Band gap
- La3Tl: 0 eV
- La3TaO7: 4.6 eV
- LaRhSi3: 0 eV
- LaMnPO: 1.0 eV
- La2Sb: 0 eV
- LaWN3: 1.2 eV
- LaErS3: 1.6 eV
- La2Mn2Se2O3: 1.38 eV
- LaNiO3: 0 eV
- LaAgSb2: 0 eV